Measured properties

By experiment, one obtains for Mg3Sb2 (P-3m1, along c, 20 K) a hole mass of 0.16 m_e. Measurements on MoS2 (P63/mmc, 2H, in the basal plane, 20 K) yield a hole mass of 0.8 m_e. Measurements on TlSe (I4/mcm) yield a hole mass of 0.86 m_e. By experiment, one obtains for TiS3 (P21/m, along a) a hole mass of 0.37 m_e. Measurements on Te (P3121, in the basal plane) yield a hole mass of 0.12 m_e. Measurements on Eu0.2Yb0.2Ca0.6Mg2Bi2 (P-3m1, 300 K) yield a hole mass of 0.77 m_e.